BaMo6Se8 is a metal, with no band gap. BaSe3 is a semiconductor whose band gap is 1.6 eV.